| Compound | Eg (eV) |
|---|---|
| PbI₂ | 2.32 |
| NaI | 5.9 |
| SbSeI | 1.7 |
| CsI₃ | 1.79 |